{"formula": "UO3 (Fddd, experimental value quoted from Idriss (2010))", "source": "measured", "band gap [eV]": 2.38}
{"formula": "HoFeO3 (Pnma, powder, orthorhombic GdFeO3-type perovskite, UV-Vis-NIR absorption, 300 K)", "source": "measured", "band gap [eV]": 2.07}
{"formula": "Zn3Ga2Te6 (F-43m, handbook value, 300 K)", "source": "measured", "band gap [eV]": 1.53}
{"formula": "LaI3 (Cmcm)", "source": "measured", "band gap [eV]": 3.3}
{"formula": "GaN (P63mc, film, wurtzite, optical reflectance)", "source": "measured", "band gap [eV]": 3.41}
{"formula": "Sr2TaInO6 (P21/c, powder, diffuse reflectance)", "source": "measured", "band gap [eV]": 3.84}
{"formula": "Bi2S3 (Pnma, powder, diffuse reflectance)", "source": "measured", "band gap [eV]": 1.29}
{"formula": "Cu2ZnSn0.8Si0.2Se4 (I-4, diffuse reflectance)", "source": "measured", "band gap [eV]": 1.3}
{"formula": "CuSCN (R3m, powder, beta, hexagonal (rhombohedral), UV-visible absorption)", "source": "measured", "band gap [eV]": 3.6}
{"formula": "BaTiSe3 (P31c, lowest absorption edge in polarised infrared transmission)", "source": "measured", "band gap [eV]": 0.2}
{"formula": "CaZn2N2 (P-3m1, powder, crystalline CaZn2N2, optical absorption, 300 K)", "source": "measured", "band gap [eV]": 1.9}
{"formula": "TiO2 (I41/amd, nanostructure, anatase, UV-vis diffuse reflectance)", "source": "measured", "band gap [eV]": 3.15}